Band gap
- CdO: 0.84 eV
- SrSn0.8Al0.2O3: 4.0 eV